HfO₂
Band gap: 5.8 eV

TiOBr
Band gap: 1.65 eV

CsHgNCl₂O₃
Band gap: 3.1 eV

BaZn(TeO₃)Cl₂
Band gap: 4.48 eV

Ti₄O₇
Band gap: 0.25 eV

Lu₂O₃
Band gap: 5.5 eV

CsIO₃
Band gap: 4.2 eV

HgSO₄
Band gap: 4.13 eV

YTiO₃
Band gap: 1.0 eV

GaPO₄
Band gap: 7.1 eV